The band gap of BaSn(PO₄)₂ is approximately 3.65 eV.

What is the band gap of Pd₃Sn₂? It has none, as it is a metal.

SnCl₂ is known to have a band gap of 3.9 eV.

$E_g$(SnS1.25Se0.75) = 1.71 eV.

Sn₃Se₅S ($E_g$ = 1.41 eV) is a semiconductor.

The valence and conduction bands of Cu₂MnSnS₄ are separated by approximately 1.59 eV.